Energy gap
- Lu0.5Tb0.5VO4: 3.0 eV
- samarium copper oxide (Sm2CuO4): 1.2 eV
- Sr2Sb2S3O2: 2.44 eV
- strontium hafnium oxide (SrHfO3): 6.1 eV